formula	value (lab-measured) [cm-1/GPa]
Li0.9Mg0.05NbO3 (R3c, doped, ferroelectric): A1(TO2), uniaxial compression along z, X(ZZ)X geometry; positive = hardening under compression	3.72
AlN (P63mc, wurtzite): E1(LO) linear coefficient, earlier experiment	4.61
As (Cmce): Pressure slope of the merged Ag1/B2g Raman peak of black arsenic (221.2 and 226.8 cm-1 at zero pressure), between 0.38 and 4.09 GPa at room temperature; positive means the frequency rises under compression. Gray arsenic coexists above 1.51 GPa	3.06
C4H10N2O4 (P212121): Change in wavenumber per GPa of hydrostatic pressure of the 3402 cm-1 Raman mode (assigned to symmetric water O-H stretching) of L-asparagine monohydrate (linear fit below 2.1 GPa, a range that spans transitions reported at about 0.1, 0.6 and 1.3 GPa; negative = softening)	-8
HgCr2S4 (Fd-3m, cubic normal spinel, 300 K): T1u IR phonon mode (1), highest-frequency TO mode, initial linear coefficient	5.25
InAs (P63mc, nanostructure): Linear rise of the zone-centre TO phonon frequency (215.8 cm-1 at zero pressure, not resolved from E2-high) of wurtzite InAs per GPa of hydrostatic pressure, up to about 11 GPa; positive means stiffening under compression	3.75
C2H6O6 (P21/c, powder): Pressure slope dν/dP of the Raman water libration mode at 480 cm-1 in α-oxalic acid dihydrate, from ambient pressure to 2 GPa (phase I); positive means stiffening under compression	14.22
As2S3 (P21/c, monoclinic alpha (orpiment), 300 K): Bg(11) mode at 325 cm-1	-3.5
EuFeO3 (Pnma, powder, orthorhombic perovskite): in-phase octahedra tilt mode, 0-20 GPa	1.1
Sb2S3 (Pnma, powder, 295 K): Linear coefficient, at zero pressure, of the 51.9 cm-1 Ag Raman mode's frequency under hydrostatic pressure (not uniaxial stress); positive means stiffening on compression	1.42
Sb2S3 (Pnma, powder, 300 K): Linear coefficient, at zero pressure, of the 100.4 cm-1 Ag Raman mode's frequency under hydrostatic pressure (not uniaxial stress); positive means stiffening on compression	0.6
BaMoO4 (I41/a, powder): Pressure coefficient dω/dP of the ν2 (unresolved Ag/Bg) MoO4 bending Raman mode at 322 cm-1 in scheelite BaMoO4, under hydrostatic pressure up to about 6 GPa; positive means it stiffens on compression	2.54
Ni(HO)2 (P-3m1, powder): Linear pressure slope dω/dP of the lowest Raman-active Eg lattice mode of β-Ni(OH)2; positive means the mode stiffens under compression (uncertainty ±2.44 cm-1/GPa)	4.76
SmCrO3 (Pnma, polycrystal): pressure coefficient of the Ag(4) octahedral rotation Raman mode	1.45
C4H10N2O4 (P212121): Rise in wavenumber per GPa of hydrostatic pressure of the 340 cm-1 skeletal deformation Raman mode of L-asparagine monohydrate (linear fit below 2.1 GPa, a range that spans transitions reported at about 0.1, 0.6 and 1.3 GPa; positive = stiffening)	4.5
La2Zr2O7 (Fd-3m, powder): Pressure slope of the Raman mode at 394.2 cm-1 (assigned F2g) below about 5 GPa at room temperature; positive means the frequency rises with pressure; uncertainty 0.1	3
HfS3 (P21/m, monoclinic P2_1/m, 300 K): Ag S-S mode at 524 cm-1	-0.21
LuCrO3 (Pnma, powder, orthorhombic perovskite, 300 K): Ag(7) R-O vibration mode	1.39
MgGeO3 (R-3, powder): Linear pressure slope of the Ag O-Ge-O bending Raman mode at 377 cm-1 in ilmenite-type MgGeO3, at room temperature in runs up to 22.4 GPa (positive: frequency rises with pressure)	2.213
Cr2CdSe4 (Fd-3m, 300 K): Slope of the A1g Raman mode's frequency (234 cm-1 at 1 bar) with hydrostatic pressure up to 10 GPa at room temperature; positive means that compression stiffens it	3.6
Zn(IO3)2 (P21, powder, monoclinic): A mode at 80 cm-1, zero-pressure slope	3.63
CaTiO3 (Pnma, orthorhombic perovskite, 300 K): B1g mode at 344 cm-1, linear fit 0-25 GPa	3.27
EuFeO3 (Pnma, powder, orthorhombic perovskite): anti-phase octahedra tilt mode, 0-20 GPa	2.15
Sb2S3 (Pnma, powder, 300 K): Slope of the 281.5 cm-1 Ag Sb-S stretching Raman mode's frequency under hydrostatic pressure (not uniaxial stress) up to 5 GPa; negative means softening on compression	-0.9